For AsSBr, the forbidden gap is approximately 2.5 eV. LaIrAs has no forbidden gap: it is a metal. Take the forbidden gap of CoAs2 to be approximately 0.35 eV. NaSnAs possesses a forbidden gap of 0.65 eV. Sn4As3 has a forbidden gap of 0 eV. It is a metal. V3AsN is a metal (Eg = 0 eV).